| Crystal | Gap (eV) |
|---|---|
| GdMnO3 | 1.2 |
| GdFe2BiO6 | 1.8 |
| GdBrH2 | 2.66 |
| Rb2Gd4Cu4S9 | 1.94 |